The band gap in Pb₂Ge(SeO₃)₄ amounts to about 4.1 eV. CsPb2Cl3.57Br1.43's band gap is around 4.1 eV.